Manganese aluminum boride (Mn2AlB2) is a metal (E_g = 0 eV).

Lithium aluminide (LiAl) is a metallic conductor, and has no gap.

Nb4AlC3 has a gap of 0 eV. It is a metal.

AlOs is a metal, with no gap.

What is the gap of AlFe? It has none, as it is a metal.

The gap of Ca3Al2Ge3O12 is approximately 6.0 eV.